## Nb0.52Ta0.48BO4 (I41/amd)
Experimental results
unit cell: a = 6.219 Å, c = 5.487 Å

## C4H6DyFO6 (C2/m, 293 K)
Experimental results
unit cell: 9.98 Å³ per atom

## Na2MgPb (P63/mmc, 293 K)
Experimental results
unit cell: a = 5.11 Å

## ScInAu2 (Fm-3m)
Experimental results
unit cell: a = 6.692 Å

## H5C5IBrN (P-1, 295 K)
Experimental results
unit cell: 14.92 Å³ per atom

## Nb3.124Al0.876 (Pm-3n)
Experimental results
unit cell: a = 5.191 Å

## FeBr2 (P-3m1, 293 K)
Experimental results
unit cell: a = 3.776 Å, c = 6.227 Å, 25.63 Å³ per atom

## Ni2Mn1.32In0.68 (Fm-3m, cubic L2_1 Heusler, 300 K)
Experimental results
unit cell: a = 6.013 Å

## YSbPb2O6 (C2/c, 300 K)
Experimental results
unit cell: 14.33 Å³ per atom

## Ba3SiI2 (Fddd)
Experimental results
unit cell: a = 10.057 Å, b = 14.064 Å, c = 29.526 Å, 43.50 Å³ per atom

## C6H9ClNO (P-1, 298 K)
Experimental results
unit cell: 9.98 Å³ per atom

## Tm3InN (Pm-3m, powder)
Experimental results
unit cell: a = 4.708 Å

## Gd2O3 (Ia-3, powder)
Experimental results
unit cell: a = 10.8 Å

## Zn0.92Ga0.08O (P63mc, doped, wurtzite)
Experimental results
unit cell: a = 3.247 Å, c = 5.201 Å

## Mg2TiO4 (P4122, powder)
Experimental results
unit cell: a = 5.977 Å, c = 8.416 Å

## VH6C2NO3 (P21/c, 293 K)
Experimental results
unit cell: 8.82 Å³ per atom